Measured properties

Fe3Si (Fm-3m): Solubility limit of Cr in Fe3Si when Cr replaces Fe (on the Fe B site, not the Si site), as x in Fe(3-x)Cr(x)Si; Cr3Si precipitates at higher Cr content | experimental | value 0.5 Cr atoms per formula unit